The bandgap is 2.75 eV for Bi2GaNbO7, 1.1 eV for BiS2, 0 eV for Rh3Bi14, 0.1 eV for U3Bi4Ni3, 3.25 eV for Bi12SiO20 and 2.55 eV for PbBiO2Cl.